Experimental results

CdS (P63mc, along c) by measurement -> electron mass 0.21 m_e
GeAs (C2/m, light holes, 120 K) by measurement -> electron mass 0.18 m_e
CdAs2 (I4122, along c) by measurement -> electron mass 0.15 m_e
Sn (Fd-3m) by measurement -> electron mass 0.024 m_e
ZnSe (F-43m) by measurement -> electron mass 0.17 m_e
AlSb (F-43m, longitudinal) by measurement -> electron mass 1 m_e
GaN (P63mc, wurtzite) by measurement -> electron mass 0.2 m_e
TlSe (I4/mcm) by measurement -> electron mass 0.3 m_e
Si (Fd-3m, transverse) by measurement -> electron mass 0.19 m_e
ZnS (F-43m) by measurement -> electron mass 0.2 m_e
GaAs (F-43m, film, zinc blende, 4.2 K) by measurement -> electron mass 0.06635 m_e
Mg2Sn (Fm-3m) by measurement -> electron mass 0.15 m_e
ZrNiSn0.97Sb0.03 (F-43m, doped, half-Heusler, transverse) by measurement -> electron mass 0.76 m_e
InGaP2 (F-43m) by measurement -> electron mass 0.092 m_e
Pb0.72Sn0.28Se (Fm-3m, 4.2 K) by measurement -> electron mass 0.042 m_e
InN (P63mc, film, along c, 300 K) by measurement -> electron mass 0.037 m_e